The gap is 2.26 eV for GaP and 0.17 eV for As0.72P0.28.